The accepted value for the band gap of Cd4GeS6 is 2.52 eV. Sn2SbS2I3 has a 1.5 eV band gap. How wide is the band gap in Ba3Zr2S7? It's 1.28 eV. $E_g$(Na2BaSnS4) = 3.27 eV.